FePS is known to have an energy gap of about 0.25 eV.

How wide is the energy gap in zinc iron oxide? It's about 1.9 eV.

SrFBiS2 is a semiconductor. Its energy gap is 1.07 eV.

Lithium yttrium fluoride (LiYF4) (E_g = 10.3 eV) is an insulator.

KPb2C2O6F is a wide-gap material whose energy gap is about 3.9 eV.

The energy gap in KSrCO3F amounts to 6.36 eV.